Measured properties

## VB2 (P6/mmm): Electronic specific-heat coefficient gamma (proportional to the density of states at the Fermi level; the alloy is metallic) with half of the V replaced by Ti, Ti0.5V0.5B2, per mole of metal atoms. Ti lowers it: the same study gives 4.84 for pure VB2 and 1.08 for TiB2
Measured results
value: 2.97 mJ/(mol K^2)